Some typical values of the band-gap energy are 2.32 eV for PbI2, 6.2 eV for CsI, 2.1 eV for Fe(IO3)3, 3.3 eV for Sb5O7I, 0 eV for La2IOs2 and 2.04 eV for Tl6SI4.